Measured properties

- CH2O (R3c, for a mole of trioxane molecules, at 298 K): sublimation enthalpy (lab-measured) 56.2 kJ/mol